Table 1. Forbidden gap of some solids
Material	E_g (eV)
Sr2CoGe2S6O	2.77
NdSF	2.6
CuGaS0.5Se1.5	1.87
ThSO	2.22
Cu0.675Ga0.62Ge0.365S2	2.24
Ag3SI (β)	1.11